The band gap is 2.42 eV for AgAlP2Se6, 0 eV for trititanium aluminide (Ti3Al), 3.42 eV for zinc aluminum sulfide (ZnAl2S4), 2.61 eV for Cu1.1Al0.9Se1.9, 7.08 eV for gadolinium aluminate (GdAlO3) and 0 eV for ytterbium dialuminide (YbAl2).